Values from experiment

ThS (Fm-3m, 298.15 K) was studied experimentally, and its standard entropy equals 69.82 J/(mol K).
Cs2Ba(MoO4)2 (R-3m, 298.15 K) was studied experimentally, and its standard entropy equals 381.2 J/(mol K).
Tl3AgTe2 (P21/c, 298 K) was studied experimentally, and its standard entropy equals 355.3 J/(mol K).
LiCoO2 (R-3m, 298.15 K) was studied experimentally, and its standard entropy equals 52.44 J/(mol K).
As measured, Be2SiO4 (R-3, 298.15 K) is found to have a standard entropy of 63.37 J/(mol K).
As measured, BeAlSiO4(OH) (P21/c, 298.15 K) is found to have a standard entropy of 89.09 J/(mol K).
Sb (R-3m, 298.15 K) was studied experimentally, and its standard entropy equals 45.7 J/(mol K).
Y2Cu2O5 (Pna21, powder, 298.15 K) was studied experimentally, and its standard entropy equals 196.5 J/(mol K).